The bandgap of copper(II) orthovanadate (Cu3V2O8) (2.0 eV) is narrower than that of dicalcium magnesium disilicate (7.0 eV). Take the bandgap of Lu2SO2 to be 4.48 eV. Take the bandgap of mercuric oxide to be 2.2 eV. Consider RbPbCO3F, which has a bandgap of 4.1 eV. SmInO3 has a bandgap of 4.12 eV.